VAl(TeO4)2 has a 2.9 eV band gap. IrV2 is a metallic conductor, and has no band gap.